Values from experiment

formula & method & Debye temperature [K] \\
\hline
Zr5Pt3 (P63/mcm, from the heat capacity, on a polycrystal) & experiment & 190 \\
Fe2SiO4 (Pnma, elastic) & experiment & 511 \\
Mo3Re2 (Im-3m, calorimetric) & experiment & 373 \\
CeIr3 (R-3m, rhombohedral PuNi3-type, calorimetric) & experiment & 162 \\
Na2Ga6Te10 (R32, polycrystal, 94% dense, elastic) & experiment & 169.3 \\
LiFeO2 (Fm-3m, calorimetric) & experiment & 592 \\
PtSb1.4Sn0.6 (Pnnm, marcasite (FeAs2-type), calorimetric) & experiment & 236 \\
Pu2Pt3Si5 (Ibam, orthorhombic U2Co3Si5-type, calorimetric) & experiment & 286 \\
Mg2.99Y0.01Sb1.5Bi0.5 (P-3m1, 96% dense, elastic) & experiment & 201 \\
Nb0.85Zr0.15 (Im-3m, calorimetric) & experiment & 258.2 \\
Ti5AlSn2 (I4/mcm, polycrystal, calorimetric) & experiment & 386 \\
Zr (P63/mmc) & experiment & 290 \\
BaSnS2 (P21/c, powder, monoclinic, calorimetric) & experiment & 198 \\
MoSi2 (I4/mmm, elastic) & experiment & 759 \\
Cr1.05Fe4.9Ni1.05 (Fm-3m, elastic) & experiment & 447 \\
BaPtSi3 (I4mm, polycrystal, calorimetric) & experiment & 370 \\
SrNi2As2 (I4/mmm, ThCr2Si2-type tetragonal, calorimetric) & experiment & 244 \\
LaIrGe3 (I4mm, tetragonal BaNiSn3-type, calorimetric) & experiment & 303 \\
LuCdCu4 (F-43m, calorimetric) & experiment & 266 \\
K (Im-3m) & experiment & 91.1 \\
CoAs (Pnma, orthorhombic MnP-type, calorimetric) & experiment & 397 \\
ZrRe2 (P63/mmc, hexagonal C14 Laves (MgZn2-type), calorimetric) & experiment & 301 \\
CoZr2 (I4/mcm, polycrystal, calorimetric) & experiment & 260 \\
Re0.1Mo0.9 (Im-3m, calorimetric) & experiment & 429.9 \\